Values from experiment

Researchers measured EuCoGe3 (I4mm, of the Eu moments, by susceptibility, heat capacity and resistivity, on a single crystal, for Eu) and found that its Néel temperature is 15 K. When CClGd2 (R-3m, by magnetometry, on a polycrystal) is measured, the Néel temperature is 30 K. Researchers measured GdGe3Ni (Cmmm, roughly, of the Gd moments, by AC calorimetry, on a single crystal, for Gd) and found that its Néel temperature is 26 K. Researchers measured NaOsO3 (Pnma) and found that its Néel temperature is 410 K. When VI2 (P-3m1, the upper of two transitions, by neutron diffraction, on a powder) is measured, the Néel temperature is 16 K. Researchers measured EuGePt (P213) and found that its Néel temperature is 3.3 K. Researchers measured CoRh2O4 (Fd-3m, of the Co moments, by heat capacity, on a polycrystal, for Co) and found that its Néel temperature is 26 K. Researchers measured Cu4Ho3Si4 (Immm, two thirds of the Ho ordering only at 5.4 K, from specific heat and neutron diffraction, on a polycrystal) and found that its Néel temperature is 19 K. Researchers measured Ce2MgSi2 (P4/mbm, by neutron diffraction, on a single crystal) and found that its Néel temperature is 12 K. Researchers measured NdMg3 (Fm-3m, by neutron diffraction) and found that its Néel temperature is 6 K. Researchers measured NdMnAsO (P4/nmm, of the Mn moments, extrapolated from the ordered moments up to 300 K, by neutron diffraction, on a powder, for Mn) and found that its Néel temperature is 359 K. When SmBi (Fm-3m, roughly, by magnetic susceptibility, on a single crystal) is measured, the Néel temperature is 9 K.